Another example is SnS1.4Se0.6, with a band gap of 1.65 eV. Si0.096Ge0.882Sn0.022 is a semiconductor with a band gap of about 0.74 eV. The accepted value for the band gap of BaCu2Ge0.3Sn0.7Se4 is 1.57 eV. Ag2MnSnS4 is a semiconductor. Its band gap is 2.0 eV. With a band gap of 4.16 eV, SrSnO3 is a wide-gap material. For LiLa3SnS7, the band gap is around 2.4 eV. Take the band gap of CuAgZnSnS4 to be around 1.4 eV. What is the band gap of Sr2SnSe3F2? It is around 2.24 eV. For NaSnP, $E_g$ = 0.95 eV. InCuSnS4 has a band gap of 1.52 eV.